What is the band gap of Ir4Lu5Si10? It has none, as it is a metal. Nb0.6Ir0.4 has a band gap of 0 eV. It is a metal. Ge10Ir4Lu5 is metallic, so its band gap is 0 eV. IrTi is a metallic conductor, and has no band gap. What is the band gap of UPt4Ir? It has none, as it is a metal. For iridium(IV) sulfide (IrS2), Eg = 0.9 eV. Sr3Ir4Sn13 has a band gap of 0 eV. It is a metal. For La3Ir3O11, Eg = 0.06 eV. In3Ir is metallic, so its band gap is 0 eV. ThIr is a metal (Eg = 0 eV).